Experimental results

- Co (P63/mmc, surface): work function (experimental) 5 eV